CuAl0.5Ga0.5Se2 ($E_g$ = 2.21 eV) is a semiconductor. ReSeS exhibits a band gap of about 1.39 eV.